The band gap is 2.42 eV for SrHgGeSe4, 1.73 eV for HfS1.66Se0.34, 2.95 eV for Al2CdSe4, 2.53 eV for LaFS0.81Se0.19, 0.66 eV for Fe2SiSe4, 1.55 eV for Ag2In2GeSe6, 0.86 eV for SnS0.1Se0.9, 0.64 eV for SnSe0.7Te0.3, 1.55 eV for EuCu2SnSe4 and 1.88 eV for BaZnSnSe4.